The gap of Na3In2P3 (1.27 eV) is narrower than that of AgBi(PSe3)2 (1.4 eV).

It takes about 2.76 eV to lift an electron across the gap of AgZnPS4.

Take the gap of Cd3As1.32P0.68 to be 0.23 eV.

The accepted value for the gap of cadmium germanium phosphide (CdGeP2) is approximately 1.8 eV.

GaInP2 is a semiconductor. Its gap is approximately 1.9 eV.

Boron subphosphide (B6P) is a wide-gap material with a gap of 3.3 eV.

Cadmium phosphide is a semiconductor whose gap is 0.55 eV.

For trithorium tetraphosphide (Th3P4), the gap is approximately 0.43 eV.

What is the gap of HfOsP? It has none, as it is a metal.